Table 6. Band gap of some solids
Material	Eg (eV)
yttrium platinum antimonide (YPtSb)	0.16
CsHgYSe3	2.54
yttrium palladium bismuthide (YPdBi)	0.1
Ir2Y	0